The energy gap of CdTm₂S₄ is 2.4 eV. What is the energy gap of Zn0.1Cd0.9Te0.1S0.9? It is 2.16 eV. CdMo₆S₈ is a metal, with no energy gap. BaCdGeS₄ is a semiconductor whose energy gap is 2.58 eV.